Laboratory data

formula, source, bulk modulus [GPa]
"Th (Fm-3m, from the elastic constants, on a single crystal)", measured, 58
LaPO4 (P21/c), measured, 125
LiH (Fm-3m), measured, 32.4
VSi2 (P6222), measured, 167.2
"Ti2O3 (Pnma, powder)", measured, 296
"Pr (P63/mmc, 4-layer polytype)", measured, 28.8
"CoF2 (P42/mnm, at room temperature, by x-ray diffraction under pressure)", measured, 104
"Bi2TeI (C2/m, powder, monoclinic layered, 300 K)", measured, 37
ErPO4 (I41/amd), measured, 168
"Fe (Im-3m, body-centered cubic, 300 K)", measured, 167.6
"CuH (P63mc, powder, wurtzite)", measured, 72
"Sm2Ti2O7 (Fd-3m, pyrochlore)", measured, 185.4
"Fe (Im-3m, powder, alpha (bcc), 298 K)", measured, 164
"SnCl2 (Pnma, powder)", measured, 31
"Fe2TiO4 (Fd-3m, powder, spinel (low-pressure phase), 300 K)", measured, 144
"MnB4 (P21/c, powder, monoclinic, Peierls-distorted)", measured, 254
"YbPO4 (I41/amd, powder)", measured, 150
Cu3Sn (Pmmn), measured, 113.8
"BaCO3 (Pnma, powder)", measured, 48
MgSiO3 (Pnma), measured, 264
"Ni3V2O8 (Cmce, powder, orthorhombic kagome staircase, 300 K)", measured, 139
"Zn(CN)2 (Pn-3m, powder, cubic, head-to-tail disordered cyanide, 250 K)", measured, 35.6
"La0.5Ca0.5MnO3 (Pnma, orthorhombic perovskite, 300 K)", measured, 172
NaAl(SiO3)2 (C2/c), measured, 134